The conduction band of barium monosulfide (BaS) lies 3.8 eV above its valence band. What is the gap of Ba₂BiInSe₅? It is about 1.4 eV. Ba₂ThS₆ is characterized by a gap of around 2.46 eV. With a gap of approximately 2.3 eV, BaCu₂S₂ is a semiconductor. The accepted value for the gap of BaCoSO is about 1.3 eV. For Rh₇B₃, the gap is zero. Another example is Cd₁₂Ge₁₇B₈O₅₈, with a gap of around 4.27 eV. Al(FeB)₂ is metallic, so its gap is 0 eV. Boron arsenide (BAs) has a gap of 1.82 eV. Consider calcium hexaboride, which has a gap of 1.0 eV.